- MoH14C6N2Cl5O2 (P-1, 100 K): unit cell (experimental) 12.09 Å³ per atom
- BaY2NiO5 (Immm): unit cell (experimental) a = 3.76 Å, b = 5.762 Å, c = 11.339 Å, 13.65 Å³ per atom
- YbMg2Bi2 (P-3m1, powder, CaAl2Si2 type, trigonal, 300 K): unit cell (experimental) a = 4.732 Å, c = 7.665 Å
- RbGd2Ag3Te5 (Cmcm, 293 K): unit cell (experimental) a = 4.548 Å, b = 16.06 Å, c = 18.417 Å, 30.57 Å³ per atom